Table 1. Band gap of some solids
Material	Eg (eV)
PrSi₂	0
NdPt₃Si	0